La0.92Bi1.08S3 is characterized by a band gap of 0.98 eV.

Ba₃LaNb₃O₁₂ possesses a band gap of 4.07 eV.